The band gap is 3.0 eV for manganese thiophosphate (MnPS₃), 2.58 eV for lithium iron(III) pyrophosphate (LiFeP₂O₇), 3.0 eV for K₄GeP₄S₁₂, 3.49 eV for KB₃P₂S₁₀, 0.8 eV for RuPAs, 0 eV for MoNiP, 1.9 eV for Ga0.51In0.49P, 2.03 eV for magnesium silicon phosphide (MgSiP₂), 3.55 eV for BaNb₂P₂O₁₁ and 0 eV for SmFe₄P₁₂.